Bandgap
- Ba2AlSbS5: 2.57 eV
- Al1.04In0.96P2: 2.3 eV